Measured properties

composition, source, value [10^-3 GPa^-1]
"SnS2 (P-3m1, along a): Zero-pressure linear compressibility of SnS2 along a (within the layers), -(1/a)(da/dP), from an equation-of-state fit to hydrostatic data below 9.5 GPa; positive means a shrinks under pressure", measured, 3.46